Reported measurements

formula & method & resistivity [μΩ cm] \\
\hline
Ca3Pd4Bi8 (Pbam, orthorhombic Ca3Pd4Bi8 type, along c, 300 K) & experiment & 57 \\
Cr3Te4 (C2/m, 300 K) & experiment & 1000 \\